The accepted value for the band gap of PbSeO₄ is 4.3 eV.

It takes 2.03 eV to lift an electron across the band gap of LaFe0.5Mo0.5O3.

Another example is Ti₄O₇, with a band gap of 0.25 eV.

Zn0.51Ga0.49N0.49O0.51 is known to have a band gap of approximately 2.65 eV.